CuNi(CN)4 has a band gap of 2.7 eV. Zr2.86N3.52O0.48 has a band gap of 1.75 eV.